Pr2TeO6 is a wide-gap material. Its forbidden gap is approximately 3.7 eV. V2Zn3O8 possesses a forbidden gap of around 2.96 eV. What is the forbidden gap of La3Ni4P4O2? It has none, as it is a metal. YVSe2O8 possesses a forbidden gap of 2.7 eV.